| Compound | Bandgap (eV) |
|---|---|
| Ca2P2O7 | 8.3 |
| Ca3SiO | 0.87 |
| Ba2Ca(BO2)6 | 6.97 |
| Ca5C60 | 0 |
| Ba2CaWO6 | 3.6 |
| Ca3Fe2Cl2O5 | 2.08 |
| ScCuCa0.01O2 | 3.91 |
| CaMnBi2 | 0 |
| CaTaO2N | 2.4 |
| CaFeSeO (Pnma) | 1.83 |